Ag2BaGeS4 is characterized by a band gap of around 2.12 eV.

For CeYbS3, E_g = 1.3 eV.

Ag8GeS6 is characterized by a band gap of around 1.39 eV.

What is the band gap of plutonium monosulphide? It is 0.24 eV.